The band gap is 3.25 eV in bismuth silicon oxide, against 2.0 eV in triboron silicide (SiB3).